For CsMoO3(IO3), Eg = 3.1 eV. SnMo6S8 is a metal, with no forbidden gap. La2Mo3O12 is a wide-gap material whose forbidden gap is about 3.6 eV. CeMo2Si2C is metallic, so its forbidden gap is 0 eV. MoH2Te2O8 has a 3.39 eV forbidden gap. DyMo6Se8 is a metal (Eg = 0 eV). The forbidden gap in MoTe2 amounts to around 1.0 eV. Mo3Re is metallic, so its forbidden gap is 0 eV. What is the forbidden gap of RbMoO3(IO3)? It is around 3.1 eV. Ba2MgMoO6 has a 2.7 eV forbidden gap.